Measured properties

BaGe (Cmcm) by measurement -> unit cell a = 5.06 Å, b = 11.94 Å, c = 4.3 Å
InCuSe2 (I-42d, 293 K) by measurement -> unit cell a = 5.78 Å, c = 11.62 Å, 24.3 Å³ per atom
Ru (P63/mmc, polycrystal) by measurement -> unit cell a = 2.71 Å, c = 4.28 Å
Co2Ni0.2Al0.8O4 (Fd-3m, nanostructure) by measurement -> unit cell a = 8.04 Å
Fe3P2O8 (P21/c) by measurement -> unit cell 11.6 Å³ per atom
Sr7Cu44As23 (Fm-3m, 295 K) by measurement -> unit cell a = 16.75 Å, 15.9 Å³ per atom
Mn3PtN (Pm-3m, 295 K) by measurement -> unit cell a = 3.97 Å
NdPdSb (P63mc, powder) by measurement -> unit cell a = 4.58 Å, c = 7.71 Å